For TlGaS2, Eg = 2.45 eV. Tl2Hg3S4 has a 2.05 eV bandgap. Eg(Cs2AgTlBr6) = 0.95 eV. Another example is TlS2, with a bandgap of around 1.4 eV. For In0.75Tl0.25, the bandgap is zero. CsTl0.9Cl3 is characterized by a bandgap of around 2.5 eV. Tl2S exhibits a bandgap of around 1.2 eV. With a bandgap of about 1.86 eV, TlGaSn2Se6 is a semiconductor. Tl2SnSe3 is known to have a bandgap of about 1.3 eV. What is the bandgap of TlInGe2Se6? It is about 2.38 eV.